| Material | Eg (eV) |
|---|---|
| Cu3NbS3.4Se0.6 | 2.44 |
| CuZr₂ | 0 |